magnesium tantalate
Band-gap energy: 4.28 eV

tantalum triselenide (TaSe₃)
Band-gap energy: 0 eV

Zn₃Ta₂O₈
Band-gap energy: 4.5 eV

LiNb0.94Ta0.06O3
Band-gap energy: 3.87 eV

rubidium lanthanum tantalate
Band-gap energy: 3.88 eV

Ta₂PdSe₆
Band-gap energy: 0 eV